With a band gap of 0.6 eV, AuSe is a semiconductor. AuSn is a metal, with no band gap. AuPb₃ is metallic, so its band gap is 0 eV. LuAu has no band gap: it is a metal. AuIn is metallic, so its band gap is 0 eV. The band gap of AuSn₂ is 0 eV, as it is metallic. What is the band gap of UAu₂In? It has none, as it is a metal. Take the band gap of Rb₂Au₂I₆ to be 1.11 eV. AuTh₂ has a band gap of 0 eV. It is a metal. EuAuIn is a metal, with no band gap.